Measured properties

compound	unit cell (experimental)
NaCr(GeO3)2 (C2/c, 298 K)	a = 9.915 Å, b = 8.844 Å, c = 5.46 Å
CeB4H2ClO8 (Cc, 295 K)	10.78 Å³ per atom
CeCuSn (P63mc, polycrystal)	a = 4.583 Å, c = 7.865 Å
BaZrO3 (Pm-3m, nanostructure)	a = 4.185 Å
C20H19ClN2O (P1, 296 K)	10.03 Å³ per atom
V0.2Ti0.8O2 (P42/mnm)	c = 2.956 Å
C26H22Cl2IrN6 (P-1, 298 K)	11.11 Å³ per atom
TlSbO3 (P6322)	a = 5.31 Å, c = 14.25 Å, 17.40 Å³ per atom
Al1.998Fe0.002SiO5 (Pnma)	b = 5.77 Å
SnPbSe2 (Fm-3m, 50 nm, 8.3 K)	a = 6.043 Å
Na2C4O7N4H10 (P-1, 298 K)	9.89 Å³ per atom
C2SeN2 (Pbca)	a = 6.98 Å, b = 13.41 Å, c = 8.71 Å, 20.38 Å³ per atom
Nd3CoGe2 (Pnma, polycrystal, 2 K)	a = 11.819 Å, b = 4.254 Å, c = 11.32 Å
C22H12S (P21, 298 K)	9.98 Å³ per atom
C12H18Cd2Cl4N6S2 (P-1, 150 K)	a = 7.744 Å, b = 8.687 Å, c = 8.756 Å
Cd0.98Cu0.02O (Fm-3m, film)	a = 4.685 Å